Another example is iron orthovanadate (FeVO4), with a band gap of 2.1 eV.

BaFe4As12 has no band gap: it is a metal.

Take the band gap of iron sulfarsenide to be around 0.78 eV.

With a band gap of around 2.19 eV, Ca2FeClO3 is a semiconductor.

FeC2(SN)2 is characterized by a band gap of about 3.2 eV.

FeGa5U has a band gap of 0 eV. It is a metal.